composition	value (lab-measured) [Ta fraction x on the Sn site]
BaSnO3 (Pm-3m, powder): Approximate solubility limit of Ta on the Sn site in BaSn1-xTaxO3-δ ceramics (x tested in steps of 0.05 up to 0.20): the lattice parameter rises almost linearly with x up to this value and then stays constant, with Ba2SnO4 appearing beyond it	0.15